Reported measurements

In (I4/mmm, powder, 78 K): Lattice constant a of the face-centred tetragonal cell (√2 times the a of the body-centred I4/mmm cell) of indium with 11.504 at.% Pb, at 78 K | lab-measured | value 4.5688 A